Measured properties

- Pb0.7Sn0.3Se (Fm-3m, subtracted, 295 K): thermal conductivity (experimental) 0.84 W/(m K)
- Cu0.01Bi2Se3 (R-3m, subtracted, 295 K): thermal conductivity (experimental) 0.66 W/(m K)
- Se (P3121, along c, 300 K): thermal conductivity (experimental) 4.52 W/(m K)
- Ca0.59Sr0.41F2 (Fm-3m, 300 K): thermal conductivity (experimental) 4 W/(m K)
- Pb0.9Sn0.1Te0.6Se0.4 (Fm-3m, subtracted, 295 K): thermal conductivity (experimental) 0.74 W/(m K)
- Mg2Sn (Fm-3m, 300 K): thermal conductivity (experimental) 5.9 W/(m K)
- Cs(Bi2Te3)2 (C2/m, polycrystal, along b, subtracted, 295 K): thermal conductivity (experimental) 0.87 W/(m K)
- Cu2Ga0.1Ge0.9Se3 (Imm2, subtracted, 300 K): thermal conductivity (experimental) 2.16 W/(m K)
- Cu0.2Ag0.8InTe2 (I-42d, subtracted, 295 K): thermal conductivity (experimental) 1.28 W/(m K)
- Pb0.4Sn0.6Te0.9Se0.1 (Fm-3m, subtracted, 295 K): thermal conductivity (experimental) 0.74 W/(m K)
- Bi2Se3 (R-3m, in the basal plane, subtracted, 300 K): thermal conductivity (experimental) 2.39 W/(m K)
- Pb0.995Nb0.005Se (Fm-3m, subtracted, 295 K): thermal conductivity (experimental) 1.91 W/(m K)
- PbZrO3 (Pbam, film, 60 nm, 295 K): thermal conductivity (experimental) 1.3 W/(m K)
- CaZn2Sb2 (P-3m1, subtracted, 295 K): thermal conductivity (experimental) 2.37 W/(m K)
- Ca2.958Mn0.003Fe0.099Al1.94Si3O12 (Ia-3d, 298 K): thermal conductivity (experimental) 7.36 W/(m K)
- SiO2 (P3221, in the basal plane, 300 K): thermal conductivity (experimental) 6.21 W/(m K)